Table 4. Band gap of some solids
Material	Eg (eV)
Ir₆In₃₂S₂₁	1.48
UIrGa	0